Cs2ZnGe3S8 has a 3.32 eV band gap. Another example is BaGeOS2, with a band gap of approximately 4.43 eV. For Ag8GeTe6, the band gap is 0.43 eV. For LiGaGe2Se6, the band gap is 2.64 eV. ZrGe has a band gap of 0 eV. It is a metal. The band gap of NdAl4Ge2Au is 0 eV, as it is metallic.